formula & method & unit cell \\
\hline
Co3TeO6 (C2/c, 292 K) & experiment & 11.3 Å³ per atom \\
Mn0.9Zn0.1CoGe (P63/mmc, 295 K) & experiment & a = 4.06 Å \\
PH12C6SN3 (R3m) & experiment & a = 9.33 Å, c = 8.26 Å, 9.0 Å³ per atom \\
YSbPb2O6 (C2/c, 300 K) & experiment & 14.3 Å³ per atom \\
NbSb2 (C2/m) & experiment & a = 10.23 Å, b = 3.63 Å, c = 8.33 Å \\
CsAlF4 (I-4c2) & experiment & a = 11.81 Å, c = 13.37 Å, 15.5 Å³ per atom \\
N3H22BiC6OCl6 (P-1, 296 K) & experiment & 11.3 Å³ per atom \\
CsPb0.9K0.1F2.9 (Pm-3m, 298 K) & experiment & a = 4.79 Å \\